PbBi4Te7 has a band gap of 0.2 eV. For SrGa2Te4, $E_g$ = 0.93 eV. Cd0.9482Zn0.0518Te is a semiconductor with a band gap of 1.54 eV. $E_g$(Si2Sb2Te5) = 0.62 eV. With a band gap of 1.2 eV, Ce2Te3 is a semiconductor. The conduction band of CdTeO3 lies 3.9 eV above its valence band. Another example is TmTe, with a band gap of 0.3 eV. For PtTe, the band gap is zero. CaTe is characterized by a band gap of 4.1 eV. Bi3Te is a metal, with no band gap.